lithium thiogermanate (Li4GeS4)
Forbidden gap: 4.13 eV

CoGeY
Forbidden gap: 0 eV

NaGe3P3
Forbidden gap: 2.06 eV

Tl2Ge2S5
Forbidden gap: 2.6 eV

Cu2EuGeS4
Forbidden gap: 2.32 eV

copper cadmium germanium sulfide (Cu2CdGeS4)
Forbidden gap: 2.05 eV

C8H6Cl2N2
Forbidden gap: 3.8 eV

Na2H3C3N3O4
Forbidden gap: 5.06 eV

Rb2HC3N3O3
Forbidden gap: 4.96 eV

C28H20F4N6
Forbidden gap: 0.81 eV